The band gap is 1.33 eV for GeS0.39Se0.61, 1.88 eV for Cu2BaGeSe4, 0 eV for Pr2Rh3Ge5, 0.28 eV for Pb0.94Ge0.06Se, 3.67 eV for La4Ge3S6O6, 1.92 eV for RbTaGeS5, 0 eV for Y2PdGe3, 3.25 eV for Bi12GeO20, 1.9 eV for CsSn0.66Ge0.34Br3 and 3.15 eV for Cd2GeO4.